LaFS0.11Se0.89 is a semiconductor whose energy gap is around 2.23 eV. Thallium selenide iodide is a semiconductor whose energy gap is 1.86 eV. Ruthenium diselenide (RuSe₂) has a 0.9 eV energy gap. Tetraindium triselenide (In₄Se₃) and KSc(SeO₃)₂ have energy gaps of 0.65 and 5.4 eV, respectively. Nb₅Se₄ is a metallic conductor, and has no energy gap.